| Compound | E_g (eV) |
|---|---|
| RbEr₂AsS₇ | 2.42 |
| RbTiPO₅ | 3.35 |
| rubidium telluride | 3.3 |
| Rb₃Sb₂Br₉ | 2.48 |
| Re₂Sc | 0 |
| Re₃B | 0 |